Energy gap
- OsW: 0 eV
- IrOsY: 0 eV
- Mo3Os: 0 eV
- OsSbS: 1.2 eV
- Os2Nb: 0 eV
- Sc6OsTe2: 0 eV